{"formula": "CaMgAsO4F (C2/c)", "source": "experimental", "unit cell": "12.11 Å³ per atom"}
{"formula": "La0.96Sr0.04GaO3 (Pnma)", "source": "experimental", "unit cell": "c = 5.525 Å"}
{"formula": "Y8H15C3ClO25 (P63, 296 K)", "source": "experimental", "unit cell": "a = 9.535 Å, c = 14.729 Å, 11.15 Å³ per atom"}
{"formula": "MoTe2 (P21/m, 1T' monoclinic, 300 K)", "source": "experimental", "unit cell": "b = 3.469 Å, c = 13.86 Å"}
{"formula": "Gd2CuO4 (I4/mmm)", "source": "experimental", "unit cell": "a = 3.892 Å, c = 11.878 Å, 12.85 Å³ per atom"}
{"formula": "C14H8CuN6O2 (P-1, 100 K)", "source": "experimental", "unit cell": "10.46 Å³ per atom"}
{"formula": "CaNdMn2O6.04 (Pnma, 295 K)", "source": "experimental", "unit cell": "c = 5.382 Å"}
{"formula": "TiNi (P21/m, powder)", "source": "experimental", "unit cell": "a = 2.885 Å, b = 4.12 Å, c = 4.622 Å"}
{"formula": "BaMgSi (P4/nmm)", "source": "experimental", "unit cell": "a = 4.61 Å, c = 7.87 Å, 27.88 Å³ per atom"}
{"formula": "Ba2Mn3P2O2 (I4/mmm)", "source": "experimental", "unit cell": "c = 19.406 Å"}
{"formula": "Ba2Cu(PO4)2 (C2/m)", "source": "experimental", "unit cell": "a = 12.16 Å, b = 5.133 Å, c = 6.885 Å"}
{"formula": "Ce2Si3Ni (P6/mmm)", "source": "experimental", "unit cell": "c = 4.283 Å"}
{"formula": "RbTcO4 (I41/a)", "source": "experimental", "unit cell": "a = 5.762 Å, c = 13.543 Å"}
{"formula": "Pb0.516Cd0.398Sr0.085F2 (Fm-3m)", "source": "experimental", "unit cell": "a = 5.702 Å"}
{"formula": "FeF3 (R-3c, powder, 295 K)", "source": "experimental", "unit cell": "c = 13.336 Å"}
{"formula": "CuAu (P4/mmm)", "source": "experimental", "unit cell": "a = 2.8 Å, c = 3.67 Å, 14.39 Å³ per atom"}
{"formula": "Ba2La2Ni(TeO6)2 (R-3, powder, 295 K)", "source": "experimental", "unit cell": "c = 27.6 Å"}
{"formula": "CoNiO2 (Fm-3m)", "source": "experimental", "unit cell": "a = 4.22 Å"}
{"formula": "C12H12CuN2O8 (P-1, 296 K)", "source": "experimental", "unit cell": "9.74 Å³ per atom"}
{"formula": "BaBiO2I (Cmcm)", "source": "experimental", "unit cell": "a = 6.049 Å, b = 14.022 Å, c = 5.821 Å"}
{"formula": "SmF3 (P6322)", "source": "experimental", "unit cell": "a = 6.99 Å, c = 7.16 Å, 12.62 Å³ per atom"}
{"formula": "Fe2BP3O12 (P63/m, 293 K)", "source": "experimental", "unit cell": "a = 8.031 Å, c = 7.409 Å, 11.49 Å³ per atom"}
{"formula": "Li1.2Mn0.65Ti0.15O1.9F0.1 (Fm-3m, powder, cation-disordered rocksalt)", "source": "experimental", "unit cell": "a = 4.133 Å"}
{"formula": "TaAgSe2O7 (Cmcm, 295 K)", "source": "experimental", "unit cell": "b = 7.828 Å"}